Consider Ga2O3 (β), which has a band gap of 4.85 eV. The valence and conduction bands of Ba3Sc0.5In1.5O5Cu2S2 are separated by 2.09 eV. Take the band gap of HoVO4 to be 3.79 eV. Going from BiOF to K2HC3N3O3, the band gap rises from 3.6 eV to 4.94 eV. Another example is Ge(SeO3)2, with a band gap of about 5.27 eV.